Some typical values of the bandgap are 0 eV for NbSe₂, 0 eV for NbGe₂, 0 eV for NbTe₂ and 0 eV for Nb₃Ag.